CoNb4Si
Band gap: 0 eV

Ce2CoIn8
Band gap: 0 eV